Another example is SnS1.6Se0.4, with a gap of around 1.9 eV.

Cu2ZnSn0.5Si0.5S4's gap is approximately 1.7 eV.

How wide is the gap in Cs₂Sn₂IBr₅? It's about 1.71 eV.

The valence and conduction bands of dicalcium stannide (Ca₂Sn) are separated by 0.9 eV.

ScV₆Sn₆ has a gap of 0 eV. It is a metal.

Mn₃Sn has no gap: it is a metal.

CuCrSnSe₄ is a semiconductor. Its gap is 0.5 eV.

Sodium metastannate's gap is about 4.2 eV.

ErPd₂Sn is a metal, with no gap.

It takes 0.59 eV to lift an electron across the gap of Ge0.914Sn0.086.